The conduction band of CsPb2Cl1.77Br3.23 lies approximately 3.91 eV above its valence band. LaBr3 has a 5.3 eV bandgap. BiSBr is a semiconductor whose bandgap is 1.88 eV. The bandgap of CsEuBr3 is 2.9 eV. CuAlBr4 is a wide-gap material with a bandgap of 4.39 eV. For CsSnCl2.7Br0.3, the bandgap is 2.71 eV.